Table 1. Gap of some solids
Material	E_g (eV)
LaIrAs	0
MnAs	0